How wide is the forbidden gap in silver indium oxide (AgInO2)? It's around 1.92 eV.

AgBi2 has a forbidden gap of 0 eV. It is a metal.

Silver(II) fluoride possesses a forbidden gap of around 2.2 eV.

What is the forbidden gap of Ag3AuSe2? It is 0.9 eV.

Silver orthoperiodate (Ag5IO6) is a semiconductor with a forbidden gap of 1.4 eV.

K2Ag2GeSe4 is a semiconductor whose forbidden gap is about 2.0 eV.